| Material | Band gap (eV) |
|---|---|
| Pb2As2S5 | 1.64 |
| Yb2Ni12As7 | 0 |
| arsenious oxide | 4.0 |
| rhodium diarsenide | 1.15 |
| RuAsS | 1.2 |
| zinc tin diarsenide | 0.7 |
| germanium monoarsenide (GeAs) | 0.8 |
| arsenous iodide | 2.08 |
| arsenic(II) sulfide (As4S4) | 2.5 |
| NaSnAsS4 | 2.17 |